Measured properties

When GdN (Fm-3m, film, rock salt, ferromagnetic, Fourier transform optical transmission, 6 K) is measured, the smallest direct gap is 0.9 eV.

When Bi2Te3 (R-3m, film, infrared ellipsometry, 10 K) is measured, the smallest direct gap is 0.2 eV.

When SnSe (Pnma, orthorhombic (GeS-type, Pnma), photoreflectance, 20 K) is measured, the smallest direct gap is 1.1 eV.

When Sb2Se3 (Pnma, nanostructure, orthorhombic, UV-vis-NIR absorption) is measured, the smallest direct gap is 1.1 eV.

When ZnCu2SiSe4 (Pmn21, electrolyte electroreflectance, in the basal plane) is measured, the smallest direct gap is 2.3 eV.

Researchers measured SnS0.8Se0.2 (Pnma, orthorhombic, UV-Vis transmission) and found that its smallest direct gap is 1.2 eV.

Researchers measured GaSe (P-6m2, quoted from Cingolani 1988, 10 K) and found that its smallest direct gap is 2.1 eV.

Researchers measured SnS (Pnma, film, layered SnS, optical transmission and reflection) and found that its smallest direct gap is 1.4 eV.

When GdN (Fm-3m, film, 95 nm, optical absorption) is measured, the smallest direct gap is 1.2 eV.

Researchers measured SnS (Pnma, film, orthorhombic, UV-Vis transmission) and found that its smallest direct gap is 1.3 eV.

Researchers measured Tl2In2SeS3 (C2/c, ellipsometry) and found that its smallest direct gap is 2.4 eV.